It takes around 2.19 eV to lift an electron across the gap of Ga0.8In1.2Se3. Nb3In has no gap: it is a metal. What is the gap of HgGaInS4? It is approximately 2.41 eV. For Ga0.4In1.6Se3, the gap is about 2.04 eV. What is the gap of Cd(InTe2)2? It is 1.15 eV. The gap of Ag0.65Bi0.45I2 is 1.5 eV. (TaSe4)2I is a narrow-gap material. Its gap is 0.26 eV. How wide is the gap in SbI3(S8)3? It's around 2.52 eV. It takes 3.74 eV to lift an electron across the gap of Cs5Cu3Cl6I2. With a gap of 2.32 eV, plumbous iodide (PbI2) is a semiconductor.